Table 7. Band gap of some solids
Material	Eg (eV)
CsZnYSe₃	2.41
La₂Mn₂Se₂O₃	1.38